Reported measurements

Sb2S3 (Pnma, powder, orthorhombic Pnma, 300 K): B1g(2), linear coefficient at ambient pressure | measured | value 3.5 cm-1/GPa